The forbidden gap in Zn₂Te₃O₈ amounts to about 3.75 eV.

BaZn(SeO₃)₂ (Eg = 3.8 eV) is a wide-gap material.